E_g(Cu2.10Zn1.02Ge0.77Si0.20Se4) = 1.41 eV. For GST (Ge2Sb2Te5), E_g = 0.5 eV.